LaNi3Cu2 is a metallic conductor, and has no band gap.

Another example is La5As2S9Cl3, with a band gap of approximately 2.87 eV.

La4Re6O19 has a band gap of 0 eV. It is a metal.

Na2La2Ti3O10 has a 3.5 eV band gap.